Measured properties

Researchers measured PbMoO4 (I41/a, scheelite) and found that its bulk modulus is 64 GPa.
When InN (P63mc, powder) is measured, the bulk modulus is 125.5 GPa.